| Crystal | Eg (eV) |
|---|---|
| Pb₃Th | 0 |
| Ir₅Th | 0 |
| thorium(IV) oxide | 5.75 |
| Fe₃Th₇ | 0 |
| ThRh₃ | 0 |
| trithorium tetraphosphide | 0.43 |
| ThAsSe | 0 |
| ThSeO | 1.65 |
| Ir₂Si₂Th | 0 |
| thorium monophosphide | 0 |